Band gap
- TeI (α): 1.32 eV
- In1.2Ga0.8HgSe4: 1.79 eV
- Cs2InP2S7: 3.24 eV
- Hg7InS6Cl5: 2.54 eV